TmMo₆Se₈ is a metal (Eg = 0 eV). Another example is MnGa₂Se₄, with an energy gap of around 2.5 eV. Sb₂Se₃ exhibits an energy gap of 1.2 eV. What is the energy gap of Pd₂Se? It has none, as it is a metal.